Table 2. Gap of some solids
Material	Eg (eV)
TiAs	0
RbEr2AsS7	2.42
OsAsS	1.3
BaFe2As2	0